The energy gap is 2.5 eV for Ag2ZnGeS4 and 1.98 eV for Cu2ZnSn0.3Ge0.7S4.